## YbPt2B (P6222, powder, hexagonal CePt2B-type)
Lab-measured results
unit cell: a = 5.249 Å, c = 7.874 Å

## PrCu3(RuO3)4 (Im-3, powder, 175 K)
Lab-measured results
unit cell: a = 7.457 Å

## CdSe (F-43m, film)
Lab-measured results
unit cell: a = 6.05 Å

## Y6MgAl7Fe2Ge4 (P4/mbm, 296 K)
Lab-measured results
unit cell: a = 13.68 Å, c = 4.151 Å, 19.42 Å³ per atom

## TiV (Im-3m)
Lab-measured results
unit cell: a = 3.14 Å

## CsBSe3 (P21/c)
Lab-measured results
unit cell: 28.56 Å³ per atom

## Ag2CoScF7 (Imma, powder)
Lab-measured results
unit cell: a = 7.497 Å, b = 10.64 Å, c = 7.789 Å

## FeSe0.55S0.45 (P4/nmm)
Lab-measured results
unit cell: c = 5.338 Å

## Sr2GdRuO6 (P21/c, powder)
Lab-measured results
unit cell: a = 5.798 Å, b = 5.832 Å

## KZnCO3F (P-6c2)
Lab-measured results
unit cell: a = 5.018 Å, c = 8.355 Å

## BaTi0.70Zr0.30O3 (Pm-3m, cubic perovskite, 300 K)
Lab-measured results
unit cell: a = 4.061 Å

## Cu5As2O12 (P-1)
Lab-measured results
unit cell: 11.95 Å³ per atom